The band gap of Cs2Sn0.25Ti0.75Br6 (1.81 eV) is narrower than that of CsPb₂Br₅ (3.4 eV). BaBrF is an insulator with a band gap of around 8.3 eV. The band gap in K₂PdBr₄ amounts to about 1.82 eV. The band gap of Rb₂TeBr₆ is around 2.19 eV. The accepted value for the band gap of RbPb₂Br₄I is 2.94 eV. Take the band gap of NiBr₂ to be 3.5 eV. Take the band gap of BiSBr to be approximately 1.88 eV. For Cs2SnCl5.77Br0.23, the band gap is 4.63 eV. NaBr exhibits a band gap of 7.5 eV.